Cd0.9Be0.1Te is a semiconductor whose band gap is 1.72 eV. RuSb2Te is a semiconductor with a band gap of 1.2 eV.